Measured properties

formula & method & value [Co fraction x in Ca(Fe(1-x)Co(x))2As2] \\
\hline
Ca(FeAs)2 (I4/mmm): Fraction of Fe replaced by Co at which the antiferromagnetic and orthorhombic transition of CaFe2As2 (170 K undoped) is completely suppressed & experiment & 0.054 \\